Eg(Mn15Si26) = 0.7 eV.

Mn2Au is a metallic conductor, and has no bandgap.